| compound | value [wt% C], experimental |
|---|---|
| ZrB2 (P6/mmm, polycrystal): Solubility limit of carbon in ZrB2 hot-pressed at 2150 °C and slowly cooled: upper end of the measured bracket of 0.03 to 0.05 wt% C (no second phase at 0.033 wt%, graphite inclusions at 0.05 wt%) | 0.05 |